Tristrontium magnesium disilicate (Sr3MgSi2O8) is an insulator. Its band gap is 5.96 eV. What is the band gap of lutetium dicarbide? It has none, as it is a metal.